By experiment, one obtains for Mn2CrSbO6 (P21/c, 300 K) a unit cell of 10.63 Å³ per atom. Measurements on (NH4)2Cr2O7 (C2/c) yield a unit cell of a = 13.26 Å, b = 7.54 Å, c = 7.74 Å. By experiment, one obtains for DyB2Ru3 (P6/mmm) a unit cell of a = 5.485 Å, c = 3.011 Å, 13.08 Å³ per atom. Measurements on LaRh2B2C (I4/mmm, polycrystal) yield a unit cell of a = 3.896 Å, c = 10.247 Å. Measurements on Ba0.975La0.017Zr0.2Ti0.75Sn0.05O3 (Pm-3m, cubic perovskite, 300 K) yield a unit cell of a = 4.081 Å. Measurements on Y11Ni4In9 (Cmmm, polycrystal) yield a unit cell of c = 3.607 Å. Measurements on Zn4B6SeO12 (I-43m, 180 K) yield a unit cell of a = 7.681 Å, 9.85 Å³ per atom. By experiment, one obtains for Li3Ni2SbO6 (C2/m, 298 K) a unit cell of 9.40 Å³ per atom. By experiment, one obtains for Na3VS3O (Cmc21) a unit cell of a = 9.684 Å, b = 11.946 Å, c = 5.905 Å, 21.35 Å³ per atom. Measurements on CeRhZn (Pnma) yield a unit cell of a = 7.351 Å, b = 3.964 Å, c = 16.321 Å. By experiment, one obtains for FeH12C2N2Cl4 (P42/ncm, 90 K) a unit cell of a = 7.156 Å, c = 19.041 Å, 11.61 Å³ per atom. By experiment, one obtains for K4SnO4 (P-1) a unit cell of 19.83 Å³ per atom. By experiment, one obtains for Co1.52MnGa1.48 (F-43m) a unit cell of a = 5.82 Å. Measurements on LaNiBN (P4/nmm) yield a unit cell of c = 7.64 Å. By experiment, one obtains for CsCrCl3 (P63mc) a unit cell of a = 7.256 Å, c = 6.224 Å, 28.38 Å³ per atom. By experiment, one obtains for Ag5Pb2O6 (P31m) a unit cell of a = 5.939 Å, c = 6.428 Å, 15.10 Å³ per atom. By experiment, one obtains for MnSi (P213) a unit cell of a = 4.56 Å. By experiment, one obtains for Bi2Pd (C2/m) a unit cell of a = 12.75 Å, b = 4.29 Å, c = 5.67 Å. Measurements on CuC6O5N8H10Cl2 (Cc, 293 K) yield a unit cell of 11.09 Å³ per atom. By experiment, one obtains for FeI2 (P-3m1) a unit cell of c = 6.75 Å. By experiment, one obtains for Pr5In11Ni6 (Cmmm) a unit cell of a = 14.579 Å, b = 14.579 Å, c = 4.4 Å, 21.25 Å³ per atom. By experiment, one obtains for SrB6H8O14 (P21/c) a unit cell of 9.27 Å³ per atom. By experiment, one obtains for ZrC (Fm-3m) a unit cell of a = 4.7 Å. Measurements on Zn0.2Fe0.8Cu2GeSe4 (I-42m) yield a unit cell of a = 5.592 Å, c = 11.108 Å.